Ga0.6In0.4Sb
Gap: 0.4 eV

Cu0.645Ga0.615Ge0.38S2
Gap: 2.28 eV

CdGa2Se4
Gap: 2.43 eV

YGa5Co
Gap: 0 eV